- BaMnV2Ag2O8 (P-3): unit cell (measured) a = 5.569 Å, c = 7.271 Å, 13.95 Å³ per atom